Laboratory data

Experiments find that Fe0.943O (Fm-3m) has a shear modulus of 47 GPa. Experiment gives EuPO4 (P21/c, polycrystal) a shear modulus of 62 GPa.